For Sr2Ni0.4Zn0.6TeO6, the energy gap is 3.86 eV.

With an energy gap of around 3.73 eV, SrGe2O3S2 is a wide-gap material.